The accepted value for the band gap of cesium tribromocuprate(II) is 1.8 eV.

CsSc(SeO3)2 is known to have a band gap of 5.2 eV.